The accepted value for the band gap of potassium fluoride is 10.8 eV.

How wide is the band gap in KSF? It's 9.6 eV.

Another example is silver monofluoride (AgF), with a band gap of 2.8 eV.

The band gap of SnB2O3F2 is 5.1 eV.

It takes about 3.39 eV to lift an electron across the band gap of Nb3O7F.

Bismuth oxide fluoride is a wide-gap material. Its band gap is around 3.6 eV.